For caesium triborate (CsB3O5), Eg = 7.42 eV. CeIr2B2 is a metallic conductor, and has no bandgap.